Measured properties

Researchers measured NaCr(SiO3)2 (C2/c, at 1.5 K, by neutron diffraction, on a powder) and found that its direction of the moments is perpendicular to the 8.7 Å axis.
Researchers measured Cr2Te3 (P-31c, at 5 K, from magnetisation curves, on a single crystal) and found that its direction of the moments is along c.
Researchers measured Sr3NiIrO6 (R-3c, from 5 to 150 K, by magnetometry, on a single crystal) and found that its direction of the moments is along c.
Researchers measured ErRh2Si2 (I4/mmm, of the Er moments, at 4.2 K, by neutron diffraction, on a polycrystal, for Er) and found that its direction of the moments is in the basal plane.